Table 5. Forbidden gap of some solids
Material	Eg (eV)
ZnGa2Te4	1.35
TaTe2	0
GaSe0.32Te0.68	1.77
Ga2Se0.3Te2.7	1.15
Ag3AuTe2	0.58
Ba2YGaTe5	1.08